Reported measurements

compound, source, unit cell
"AlN (Fm-3m, powder)", lab-measured, a = 4.045 Å
U2SbN2 (I4/mmm), lab-measured, "a = 3.894 Å, c = 12.337 Å, 18.70 Å³ per atom"